{"formula": "SiC (P63mc, 6-layer polytype, 29 K): rise of the indirect band gap of 6H-SiC per Mbar (100 GPa) of hydrostatic pressure, as the linear slope up to 5 GPa", "source": "lab-measured", "value [eV/Mbar]": 0.2}